For C14H14N2O2, the forbidden gap is 2.5 eV.

Sr2Ni0.6Zn0.4TeO6 is a wide-gap material. Its forbidden gap is 3.8 eV.

With a forbidden gap of approximately 4.43 eV, BaGeOS2 is a wide-gap material.

Consider TeO3, which has a forbidden gap of around 3.25 eV.